What is the band gap of MoH₂Te₂O₈? It is around 3.39 eV. Mo is metallic, so its band gap is 0 eV.